HgMg3
Bandgap: 0 eV

dimagnesium germanide (Mg2Ge)
Bandgap: 0.54 eV

LiMgP
Bandgap: 2.43 eV

Mg2PN3
Bandgap: 5.0 eV

trimagnesium diarsenide
Bandgap: 2.6 eV

CsMg0.25W1.75O6
Bandgap: 3.5 eV

CeMg2
Bandgap: 0 eV

Mg(SbO3)2
Bandgap: 4.05 eV

PMN (Pb3MgNb2O9)
Bandgap: 3.41 eV

LaMg2
Bandgap: 0 eV